Cs2PtBr6 is known to have a band gap of around 1.88 eV.

BaCsFe4As4 is a metal, with no band gap.